Table 9. Band gap of some solids
Material	Eg (eV)
Ir₃Si₅	1.2
iron disilicide	0.85
beryllium aluminum silicate (Be₃Al₂Si₆O₁₈)	8.9
cadmium silicon diphosphide	2.2
magnesium orthosilicate	8.7
Ir₃Si₅Y₂	0